With a gap of 3.07 eV, Li2BaSnS4 is a wide-gap material.

Zn2BHO4 has a 5.33 eV gap.

Uranium diboride (UB2) is a metal, with no gap.

For titanium diboride (TiB2), the gap is zero.